Sr1.31Pb0.69GeSe4
Band gap: 1.65 eV

PbS
Band gap: 0.41 eV

PbSe
Band gap: 0.27 eV

PbCrO4
Band gap: 2.3 eV